What is the forbidden gap of CoBi3? It has none, as it is a metal. For Cs2KBiCl6, the forbidden gap is 3.35 eV.